Table 3. Band gap of some solids
Material	E_g (eV)
NaSc(SeO3)2	5.5
AgCd2GaSe4	1.7
K2Zn3Se4	3.0
SiSe2	2.4
CuGa3Se5	1.82
Li2BaGeSe4	2.4
Pd2Se	0
TlSbSe2	0.82
Tl6SeI4	1.86
Al0.66In1.34Se3	2.2